Lu0.5Sc0.5FeO3
Band gap: 1.75 eV

Bi₃Fe
Band gap: 0 eV